| Material | Band gap (eV) |
|---|---|
| Be3Al2Si6O18 | 8.9 |
| Ca4Bi6O13 | 2.82 |
| Zn2SiO4 | 5.4 |
| LaZrO2N | 2.8 |